Bandgap
- EuTe: 2.0 eV
- Eu2CuO4: 1.7 eV
- EuCdGeS4: 2.5 eV
- EuCu3Fe4O12: 0.12 eV
- Ba0.999Eu0.001ClI: 6.26 eV
- EuIr4In2Ge4: 0.26 eV